{"formula": "LaAs (Fm-3m)", "source": "measured", "unit cell": "a = 6.151 Å, 29.09 Å³ per atom"}
{"formula": "H21C4NO6 (P21/m, 100 K)", "source": "measured", "unit cell": "8.27 Å³ per atom"}
{"formula": "CeFeSiH (P4/nmm)", "source": "measured", "unit cell": "a = 3.994 Å, c = 7.81 Å"}
{"formula": "KHSO4 (Pbca, 294 K)", "source": "measured", "unit cell": "a = 8.415 Å, b = 9.796 Å, c = 18.967 Å, 13.96 Å³ per atom"}
{"formula": "C14H8N2O6U (P-1, 293 K)", "source": "measured", "unit cell": "11.43 Å³ per atom"}
{"formula": "SrTa2Bi2O9 (Cmc21)", "source": "measured", "unit cell": "a = 25.081 Å, b = 5.519 Å, c = 5.516 Å, 13.64 Å³ per atom"}
{"formula": "GeSnPbTe3 (Fm-3m)", "source": "measured", "unit cell": "a = 6.249 Å"}
{"formula": "ZrPtGa (P-62c)", "source": "measured", "unit cell": "a = 7.145 Å, c = 7.063 Å"}
{"formula": "Nd2BiN (P4/nmm)", "source": "measured", "unit cell": "a = 4.681 Å, c = 9.211 Å"}
{"formula": "PbI2 (R-3m)", "source": "measured", "unit cell": "a = 4.557 Å, c = 41.874 Å, 41.84 Å³ per atom"}
{"formula": "GdCo2 (Fd-3m)", "source": "measured", "unit cell": "a = 7.25 Å"}
{"formula": "ZnS (F-43m)", "source": "measured", "unit cell": "a = 5.415 Å, 19.84 Å³ per atom"}
{"formula": "Tm4Mo4O11 (Pbam, 293 K)", "source": "measured", "unit cell": "a = 10.587 Å, b = 15.713 Å, c = 5.628 Å, 12.32 Å³ per atom"}
{"formula": "CrSi (P213)", "source": "measured", "unit cell": "a = 4.62 Å, 12.33 Å³ per atom"}
{"formula": "Fe1.02Rh0.98 (Fm-3m)", "source": "measured", "unit cell": "a = 3.736 Å"}
{"formula": "Cs2MnBr4 (Pnma)", "source": "measured", "unit cell": "a = 10.15 Å, b = 7.706 Å, c = 13.7 Å, 38.27 Å³ per atom"}